Experimental results

Measurements on C12H6BN2O2 (P-1, 173 K) yield a unit cell of 11.24 Å³ per atom. Measurements on NdP2H9O10 (Pnna) yield a unit cell of a = 10.946 Å, b = 11.698 Å, c = 7.281 Å, 10.59 Å³ per atom.